MnZn(GeN2)2 is a semiconductor with a bandgap of approximately 2.6 eV.

It takes around 1.83 eV to lift an electron across the bandgap of Rb2Ag2GeSe4.

Sr2GeSe4 is a semiconductor. Its bandgap is 2.0 eV.

The valence and conduction bands of K4GeP4S12 are separated by 3.0 eV.

The valence and conduction bands of Tl2GeTe5 are separated by approximately 0.17 eV.

La5Ge3 is a metallic conductor, and has no bandgap.